Experimental results

When P3Pd7 (R3) is measured, the unit cell is a = 11.976 Å, c = 7.055 Å, 14.60 Å³ per atom.
When NiH8C4N2O6 (P21/c, 233 K) is measured, the unit cell is 10.49 Å³ per atom.